{"formula": "In (I4/mmm): Temperature at which indium with 4.58 at.% Cd starts to change from tetragonal to face-centred cubic on first heating (reverse martensitic transition; it falls to 91 °C by the third cycle)", "source": "experimental", "value [°C]": 97.5}
{"formula": "GeTe (R3m): Temperature of the polar rhombohedral (R3m, ferroelectric order) to cubic rocksalt transition in Ge0.5Sn0.5Te, with 50% of Ge replaced by Sn (±10 °C); Sn lowers it from about 400 °C in pure GeTe", "source": "experimental", "value [°C]": 130}